CaFeOS is a semiconductor with a bandgap of 1.43 eV.

For SnS0.4Se1.6, E_g = 1.41 eV.

PbSnS2 has a 1.05 eV bandgap.

E_g(Na2ZnGe2S6) = 3.25 eV.

Take the bandgap of LaS0.254Se0.746F to be 2.28 eV.

Boron sulfide has a 3.7 eV bandgap.

Tin disulfide (SnS2) has a wider bandgap (2.2 eV) than KAgCdS2 (1.92 eV).

For SnP2S6, the bandgap is 2.3 eV.

The bandgap of silver antimony sulfide is 1.72 eV.